What is the band gap of InRh2U2? It has none, as it is a metal. UGa3 is a metal (E_g = 0 eV). UIr3B2 is metallic, so its band gap is 0 eV. Uranium trisilicide (USi3) has a band gap of 0 eV. It is a metal. UNi2Ga is a metal (E_g = 0 eV). What is the band gap of U2Co3Si5? It has none, as it is a metal. For UIr2Zn20, the band gap is zero. USn3 has no band gap: it is a metal. UPt2 has no band gap: it is a metal. U3Ni3Sn4 is a metal (E_g = 0 eV).